Researchers measured In6Se7 (P21/m, powder, 300 K) and found that its unit cell is a = 9.433 Å, b = 4.068 Å.
Researchers measured Fe3Ge (P63/mmc) and found that its unit cell is a = 5.175 Å, c = 4.226 Å.
When Be (P63/mmc, 298 K) is measured, the unit cell is a = 2.286 Å, c = 3.584 Å, 8.11 Å³ per atom.
When NdMn2O5 (Pbam) is measured, the unit cell is a = 7.502 Å, b = 8.622 Å, c = 5.702 Å, 11.52 Å³ per atom.
Researchers measured SrTl (Pm-3m) and found that its unit cell is a = 4.032 Å, 32.77 Å³ per atom.
Researchers measured Cu2CdGeS4 (Pmn21, orthorhombic wurtzite-like) and found that its unit cell is a = 7.702 Å, b = 6.549 Å, c = 6.293 Å.
Researchers measured K3TaF8 (P63mc, 298 K) and found that its unit cell is a = 8.253 Å, c = 6.32 Å, 15.53 Å³ per atom.
Researchers measured NiSe (P63/mmc) and found that its unit cell is a = 3.661 Å, c = 5.358 Å.
When TiClO (Pmmn) is measured, the unit cell is b = 3.789 Å.
Researchers measured BaCd4Pt2 (P42/mnm, 293 K) and found that its unit cell is a = 8.372 Å, c = 4.462 Å, 22.34 Å³ per atom.
When Yb2Ir2O7 (Fd-3m, powder, pyrochlore, 295 K) is measured, the unit cell is a = 10.111 Å.
Researchers measured Y2O3 (Ia-3) and found that its unit cell is a = 10.606 Å, 14.91 Å³ per atom.
Researchers measured NiS2 (Pa-3, powder) and found that its unit cell is a = 5.688 Å.
Researchers measured GdCo4Ni (P6/mmm) and found that its unit cell is a = 4.968 Å, c = 3.979 Å.
When CdO (Fm-3m, film) is measured, the unit cell is a = 4.697 Å.
Researchers measured RbGdH2S2O9 (P21/c) and found that its unit cell is 13.02 Å³ per atom.
Researchers measured ZnC4O7N4H12 (P-1, 296 K) and found that its unit cell is 8.97 Å³ per atom.
When CuMn2InSe4 (I-42m, powder) is measured, the unit cell is a = 5.811 Å, c = 11.574 Å.
Researchers measured CoH16C4N2Cl4 (P21/c, 173 K) and found that its unit cell is 11.94 Å³ per atom.
When ErSeClO3 (Pnma) is measured, the unit cell is a = 7.218 Å, b = 6.922 Å, c = 8.743 Å, 18.20 Å³ per atom.
When Lu2FeB6 (Pbam) is measured, the unit cell is a = 8.969 Å, b = 11.34 Å, c = 3.49 Å, 9.86 Å³ per atom.
When KUF6 (C2/m, powder, 295 K) is measured, the unit cell is b = 8.019 Å.
Researchers measured Ba4GeAs4 (P-43n) and found that its unit cell is a = 13.419 Å, 33.56 Å³ per atom.
When K2AgBi (C2221) is measured, the unit cell is b = 8.38 Å.
When SnSe2 (P-3m1, CdI2-type layered) is measured, the unit cell is c = 6.12 Å.
Researchers measured HgSe (F-43m) and found that its unit cell is a = 6.08 Å.
Researchers measured Ba3Bi2TeO9 (P-3c1) and found that its unit cell is a = 6.183 Å, c = 14.864 Å, 16.41 Å³ per atom.
When Y2MnCoO6 (P21/c, powder, 300 K) is measured, the unit cell is a = 5.231 Å, b = 5.586 Å.
When YS (Fm-3m, powder) is measured, the unit cell is a = 5.489 Å.
When H7C6IBrN (P-1, 123 K) is measured, the unit cell is 13.43 Å³ per atom.
When InBi (P4/nmm) is measured, the unit cell is a = 4.991 Å, c = 4.776 Å.
When EuPSe3 (P21/c) is measured, the unit cell is a = 6.957 Å.